Some typical values of the band gap are 3.02 eV for ZnGa2GeN4, 4.9 eV for BeGeN2, 5.88 eV for SrSi2O2N2, 2.2 eV for lithium nitride (Li3N), 4.16 eV for LiGe2N3, 2.5 eV for manganese germanium nitride, 2.0 eV for BC2N, 0 eV for zirconium nitride, 3.6 eV for SrSi6N8 and 4.68 eV for cysteine (C3H7NO2S).